Nb₄N₃ is metallic, so its band gap is 0 eV. NbB₂ is metallic, so its band gap is 0 eV. Ba₂YNbO₆ has a wider band gap (3.8 eV) than NbCu₃Se₄ (2.14 eV). Nb₃Se₁₂I is known to have a band gap of about 0.2 eV. The band gap of NbSiAs is 0 eV, as it is metallic.